Experimental results

composition, source, unit cell
YHg2 (P6/mmm), experimental, "a = 4.771 Å, c = 3.536 Å, 23.23 Å³ per atom"
Nb0.898Hf0.102As (I41md), experimental, "a = 3.463 Å, c = 11.741 Å"